Laboratory data

compound	saturation moment per atom (measured) [μB]
Mn2VGa (Fm-3m, polycrystal, 5 K)	0.47